## BH5C5NClO2 (P21/c, 120 K)
Experimental results
unit cell: 11.1 Å³ per atom

## Co2MnGa (Fm-3m)
Experimental results
unit cell: a = 5.77 Å